What is the band gap of Pb0.9Cd0.1I2? It is 2.4 eV.

The valence and conduction bands of CdYb₂S₄ are separated by around 2.5 eV.

The band gap of Cd is 0 eV, as it is metallic.

The band gap in Cd(LuS₂)₂ amounts to 2.5 eV.